The accepted value for the band gap of CsPb2Cl5 is approximately 4.27 eV.

For Cs2BiAgCl6, E_g = 2.77 eV.